Some typical values of the gap are 0.6 eV for AuSe, 1.89 eV for Ga0.85In0.15Se, 2.44 eV for Cu3NbS3.4Se0.6 and 4.77 eV for CsH3(SeO3)2.